CeIrGe3 has an energy gap of 0 eV. It is a metal. Li2Cd3(SeO3)4 has an energy gap of about 4.88 eV. C2H8CdI2N4S2 is characterized by an energy gap of 3.83 eV. MnCd4Te5 is known to have an energy gap of 1.72 eV. CuCd2InSe4 exhibits an energy gap of 1.05 eV. Take the energy gap of LiCdP to be approximately 1.3 eV.